The band gap is 1.6 eV for Pb9As4S15, 1.0 eV for IrAs2, 0.41 eV for In0.99Ga0.01As and 2.23 eV for NaAsS2.